| Compound | Band gap (eV) |
|---|---|
| silver gallium sulfide (AgGaS2) | 2.7 |
| AgHgAsS3 | 1.9 |
| K3AgSn3Se8 | 1.8 |
| Ag2ZrF2(SeO3)2 | 3.12 |
| Ag2BiO3 | 1.25 |
| Ag8SiSe6 | 0.97 |